Lu₂SiO₅
Forbidden gap: 6.6 eV

Ce₄Si₃S₁₂
Forbidden gap: 2.38 eV

Ag₂BaSiSe₄
Forbidden gap: 1.83 eV

ReSi₂
Forbidden gap: 0.13 eV

Cu₆Si₆O₁₈
Forbidden gap: 3.52 eV

SrZnSiSe₄
Forbidden gap: 1.93 eV